Table 6. Bandgap of some solids
Material	$E_g$ (eV)
Pb₅S₂I₆	1.8
Cs₂PtI₆	1.3
Pb3.0SBr1.2I2.8	2.26
LiI	6.1
Tl₂TeI₆	1.47
CsAu(IO₃)₄	2.6